Reported measurements

| compound | optical gap [eV], experimental |
|---|---|
| BN (P-6m2, nanostructure, 1 layer, deep-UV reflectance contrast, 4 K) | 6.15 |
| HoFeO3 (Pnma, taking the gap as direct, at room temperature, from a Tauc plot of absorbance, on a polycrystal) | 2.07 |